Band gap
- ReBe22: 0 eV
- NbBe12: 0 eV
- BeGeN2: 4.9 eV
- NpBe13: 0 eV